Zr5Sb3 (P63/mcm, down to 0.4 K, from the heat capacity, on a polycrystal) | lab-measured | Sommerfeld coefficient 24 mJ/(mol K²)
Mn2P (P-62m, by adiabatic calorimetry) | lab-measured | Sommerfeld coefficient 24 mJ/(mol K²)
SrPd2P2 (I4/mmm, by low-temperature heat capacity, on a single crystal) | lab-measured | Sommerfeld coefficient 6.1 mJ/(mol K²)
LaOs4P12 (Im-3, at low temperatures, from the heat capacity, on a polycrystal) | lab-measured | Sommerfeld coefficient 20 mJ/(mol K²)